Energy gap
- Li2O2: 3.0 eV
- LiYF4: 10.3 eV